| Crystal | Energy gap (eV) |
|---|---|
| bismuth tetratitanate (Bi2Ti4O11) | 3.24 |
| FeZnMo3O8 | 1.2 |